Laboratory data

formula & method & value [A] \\
\hline
YVO4 (I41/amd): Lattice constant a of scheelite-type YVO4 (I41/a) formed from the zircon type (I41/amd) near 7.5 GPa and retained on release of pressure & experiment & 5.04 \\
WO3 (P21/c, 1200 K): Lattice constant a of the tetragonal P4/nmm phase of WO3 at 1200 K & experiment & 5.3031 \\
BN (F-43m, powder): Lattice constant of the most heavily Si-doped cubic BN powder, expanded from 3.6153 A for undoped cubic BN. The authors take Si to replace B, not N; their Si content of about 0.19 at.% is inferred from this expansion by Vegard's law, not analysed & experiment & 3.6176 \\
HgS (P3221, powder): Lattice constant c of cinnabar under a pressure of 0.3 GPa (the value itself, not a change) & experiment & 9.472 \\
PbSe (Fm-3m, powder, 295 K): Cubic lattice constant of rock-salt PbSe (1% of Pb replaced by Cr) under a hydrostatic pressure of 5.5 GPa at room temperature (fitted zero-pressure volume 57.24 A^3 per formula unit) & experiment & 5.93 \\
In3S4 (Fd-3m, film): Mean V-S bond length around V substituting for In (assigned to the 6-fold site) in cubic spinel α-In2S3 (In-deficient In3S4) with 5.3 at.% V of all atoms; the host's 6-fold In-S bond is about 2.64 Å & experiment & 2.484 \\
YGa2 (P6/mmm, powder): Lattice constant c under a hydrostatic pressure of 1.40 GPa (4.094 A at zero pressure) & experiment & 4.05 \\
InN (P63mc, film): Mean In-In second-neighbour distance with 39.9% of the In in InN replaced by Ga (uncertainty 0.01 A; 3.52 A in pure InN) & experiment & 3.43 \\
TaSe2 (R3m, 4-layer polytype): Lattice constant c of the four-layer trigonal-prismatic 4Hc polytype of TaSe2 (P63mc), the stacking that replaces 3R (R3m); the value itself for four layers (6.383 A per layer), not a difference & experiment & 25.532 \\
CuAs7PS7Br (P21/c, 123 K): Cu-Cl bond length at 123 K with every Br replaced by Cl (isostructural end member CuAs7PS7Cl); shorter than the Cu-Br bond of 2.462 A in unchanged CuAs7PS7Br & experiment & 2.32 \\
KrF2 (P42/mnm, 148 K): Lattice constant c of KrF2 in its low-temperature I4/mmm form (alpha-KrF2, Z = 2) instead of P42/mnm, at -125 degC & experiment & 6.489 \\
AsS (C2/c): As-As bond length within the As4S4 molecule of beta-As4S4 at 2.70 GPa of hydrostatic pressure, down from 2.5819 A at ambient pressure & experiment & 2.564 \\